ZnSe0.91Te0.09 is known to have a band gap of 2.42 eV.

It takes approximately 0.63 eV to lift an electron across the band gap of samarium(II) telluride.

How wide is the band gap in CsTe₂O₆? It's approximately 1.36 eV.

ThTeO exhibits a band gap of 1.45 eV.

The accepted value for the band gap of Zn₃Pb₃TeV₂O₁₄ is approximately 3.68 eV.

Ag₂SnTe₃ is a narrow-gap material whose band gap is approximately 0.08 eV.

Take the band gap of Li₂ZrTeO₆ to be about 4.06 eV.

With a band gap of 0.7 eV, dithallium tritelluride (Tl₂Te₃) is a semiconductor.

The conduction band of germanium monotelluride (GeTe) lies 0.7 eV above its valence band.

The valence and conduction bands of YCuTe₂ are separated by 0.6 eV.